The band gap is 0.5 eV for ZrGeTe4, 0 eV for Ge2Zr, 0 eV for Ga3Zr5, 0 eV for Ga3Zr, 0 eV for Zr and 1.68 eV for ZrS2.